| Compound | Bandgap (eV) |
|---|---|
| barium titanium selenide | 0.2 |
| barium triselenide (BaSe₃) | 1.6 |
| KBa₂Ta₃O₁₀ | 3.5 |
| ThBe₁₃ | 0 |